The band gap in K2ZnSn2Se6 amounts to 1.71 eV. $E_g$(Eu(ZnAs)2) = 1.12 eV. Consider Zn2In2S5, which has a band gap of 2.62 eV. LaZn has no band gap: it is a metal. Consider Zn3(PS4)2, which has a band gap of 3.3 eV. For Cd0.9766Zn0.0234Te, the band gap is about 1.51 eV.